PdP2 is a semiconductor whose energy gap is around 0.65 eV.

Li3AlP2's energy gap is approximately 2.75 eV.

The conduction band of In(PO3)3 lies 5.6 eV above its valence band.

What is the energy gap of Ga0.51In0.49P? It is 1.9 eV.

The valence and conduction bands of CeZn3P3 are separated by about 0.37 eV.

The accepted value for the energy gap of FePSe3 is 1.3 eV.

K2Ce(PO4)2 is a semiconductor whose energy gap is about 2.46 eV.

What is the energy gap of Te2P2O9? It is approximately 4.3 eV.

Consider LaZn3P3, which has an energy gap of approximately 0.4 eV.

ScP has an energy gap of 1.1 eV.